| Compound | Forbidden gap (eV) |
|---|---|
| Ba2CoO2Ag2Se2 | 1.49 |
| BaMgF4 | 9.5 |